The conduction band of caesium nickel chloride lies 3.51 eV above its valence band.

The band gap in caesium lithium yttrium chloride amounts to around 7.5 eV.

CsMg0.25W1.75O6 possesses a band gap of around 3.5 eV.

Cesium chloride is an insulator with a band gap of 8.3 eV.